The bandgap is 0 eV for La2Sb, 0.22 eV for MgTi(NiSb)2, 0 eV for SbTa3, 1.1 eV for InSbSe3, 1.8 eV for Ag3SbS3, 2.71 eV for Bi3SbO7, 1.6 eV for Pb3Sb8S15, 2.25 eV for K6Sb12O18(SbS3)2, 0.6 eV for SiSbTe3 and 0.5 eV for Ge2Sb2Te5.